Eg(Cd₂Hg₂Br₂S₂) = 2.41 eV. Consider cadmium dibromide, which has a gap of 4.5 eV. Eu(CdP)₂ is a semiconductor. Its gap is 1.23 eV. Tl₄CdI₆ (Eg = 2.8 eV) is a semiconductor. The valence and conduction bands of CsCdTbSe₃ are separated by 2.67 eV. The gap of Eu(CdSb)₂ is approximately 0.52 eV.